CuSbPbS1.5Se1.5 has a band gap of 1.06 eV. The band gap of Cu3Cd2In3S8 is about 1.43 eV. Another example is Ti0.96Cu0.04O2, with a band gap of 3.06 eV. CuNb3O8 exhibits a band gap of 1.3 eV. Take the band gap of TaCuS3 to be 1.24 eV. CuTe2I is a semiconductor whose band gap is about 1.2 eV. The accepted value for the band gap of CuGaS0.5Se1.5 is 1.87 eV. CuGa0.95In0.05S2 has a wider band gap (2.41 eV) than CuInS1.2Se0.8 (1.16 eV). How wide is the band gap in CsCuCe2S6? It's 2.0 eV.